Some typical values of the band gap are 5.0 eV for Nd2Hf2O7, 3.14 eV for NdCuO2, 2.65 eV for Nd2S3 and 0.48 eV for NdTe2.